Ytterbium niobate has a band gap of 4.9 eV.

The band gap of niobium tin carbide (Nb2SnC) is 0 eV, as it is metallic.